BaZnSnS₄
Band gap: 3.25 eV

ZnMn₂O₄
Band gap: 1.7 eV

ZnSnP₁₄
Band gap: 1.6 eV

Ni₃ZnN
Band gap: 0 eV